Europium dihydride (EuH₂) (E_g = 1.85 eV) is a semiconductor. Monobasic potassium phosphate (KH₂PO₄) exhibits a bandgap of 7.0 eV. MnAs₃H₄S₆N is characterized by a bandgap of 2.08 eV. For Cu(OH)Cl, E_g = 2.4 eV. The bandgap in NiOOH amounts to 1.75 eV. Lanthanum dihydride (LaH₂) is a metal, with no bandgap.